Bandgap
- Cs2Sn0.25Ti0.75Br6: 1.81 eV
- CeTi2O6: 2.7 eV
- La4Ti3O12: 3.9 eV
- PbHg3Ti4O12: 2.12 eV
- Ti0.99Sn0.01O2: 3.32 eV
- Cs2TiAg2S4: 2.44 eV